{"formula": "In2Se3 (R3m, 3-layer polytype)", "source": "experimental", "work function [eV]": 4.1}